Laboratory data

Researchers measured RuO2 (P42/mnm) and found that its bulk modulus is 270 GPa.
Researchers measured PbSe (Fm-3m) and found that its bulk modulus is 54 GPa.
Researchers measured Yb2Ti2O7 (Fd-3m) and found that its bulk modulus is 219 GPa.
When Ta0.36W0.64 (Im-3m, 298 K) is measured, the bulk modulus is 266 GPa.
When MgAl2O4 (Cmcm, powder) is measured, the bulk modulus is 204 GPa.
Researchers measured Gd2Sn2O7 (Fd-3m, polycrystal) and found that its bulk modulus is 193 GPa.
Researchers measured Li2O (Fm-3m, 300 K) and found that its bulk modulus is 82 GPa.
Researchers measured C3N4 (I-42m) and found that its bulk modulus is 383 GPa.
When CsYbSe2 (P63/mmc, powder, 295 K) is measured, the bulk modulus is 46 GPa.
Researchers measured BaTiO3 (R3m, powder, rhombohedral perovskite, 175 K) and found that its bulk modulus is 124 GPa.
Researchers measured FeF3 (R-3c, powder) and found that its bulk modulus is 14 GPa.
Researchers measured Zr (P63/mmc, alpha (hcp)) and found that its bulk modulus is 94 GPa.
When OsB2 (Pmmn) is measured, the bulk modulus is 343 GPa.
When B2O3 (Cmc21) is measured, the bulk modulus is 170 GPa.
When LaMn0.4Ga0.6O3 (Pnma, orthorhombic perovskite Pbnm O, 300 K) is measured, the bulk modulus is 188 GPa.
Researchers measured HfC (Fm-3m) and found that its bulk modulus is 242 GPa.